Tl₂TeBr₆ (E_g = 2.06 eV) is a semiconductor. Take the band gap of strontium bromide iodide (SrIBr) to be approximately 5.7 eV. E_g(lanthanum oxide bromide) = 5.35 eV. The band gap of TlPb₂Br₃I₂ is about 2.53 eV. Cs2SnCl2.35Br3.65 is a wide-gap material whose band gap is 3.4 eV. Barium fluoride bromide's band gap is 8.3 eV. The conduction band of sodium bromide lies around 7.5 eV above its valence band. Take the band gap of Cs₃Bi₂I₆Cl₃ to be approximately 2.07 eV. Another example is bismuth selenoiodide (BiSeI), with a band gap of about 1.32 eV. With a band gap of around 0.84 eV, KBiSe₂ (alloy) is a semiconductor.